Reported measurements

[experimental] H6C6SN2 (P21/c, 293 K): unit cell = 11.11 Å³ per atom
[experimental] SrTl2O4 (Pnma): unit cell = a = 10.045 Å, b = 3.409 Å, c = 11.691 Å, 14.30 Å³ per atom
[experimental] Zn0.997Mn0.003GeAs2 (I-42d, doped, chalcopyrite): unit cell = a = 5.675 Å, c = 11.153 Å
[experimental] C21H19N3O4 (P1, 113 K): unit cell = 9.62 Å³ per atom
[experimental] CdPdF6 (R-3): unit cell = a = 5.08 Å, c = 14.39 Å, 13.40 Å³ per atom
[experimental] TlSbP2S6 (P21, powder, 293 K): unit cell = a = 6.596 Å, b = 7.588 Å, c = 9.669 Å
[experimental] RbGdTe4 (P4/nbm): unit cell = a = 6.859 Å, c = 9.001 Å, 35.29 Å³ per atom
[experimental] VCrO4 (P42/mnm): unit cell = a = 4.551 Å, c = 2.886 Å
[experimental] LaPdIn4 (Cmcm): unit cell = a = 4.546 Å, b = 16.921 Å, c = 7.31 Å
[experimental] UAs2 (P4/nmm, powder, tetragonal anti-Cu2Sb type): unit cell = a = 3.96 Å
[experimental] CaCO3 (C2): unit cell = 12.37 Å³ per atom
[experimental] K3Cr2P3S12 (P21/c): unit cell = 25.68 Å³ per atom